Lu₃Al₅O₁₂ has a band gap of about 7.0 eV.

Cs2NaLu0.995Ce0.005Br6 has a 6.46 eV band gap.

Os₂Lu is a metal (E_g = 0 eV).

La₃LuSe₆ is a semiconductor whose band gap is 1.26 eV.

Lu₂CoGa₈ is a metal, with no band gap.

Lu₂O₂Bi is a metallic conductor, and has no band gap.

What is the band gap of Cu₂Lu? It has none, as it is a metal.

LuC₂ is a metal, with no band gap.

For LuI₃, the band gap is approximately 4.2 eV.

ZnLu₂S₄ possesses a band gap of approximately 3.7 eV.